Rubidium antimonide and Rb6(PS5)(P2S10) have band gaps of 1.0 and 2.3 eV, respectively.

Rb3Cu8S6 is a metal, with no band gap.

Take the band gap of Rb4CuSb2Cl12 to be approximately 0.9 eV.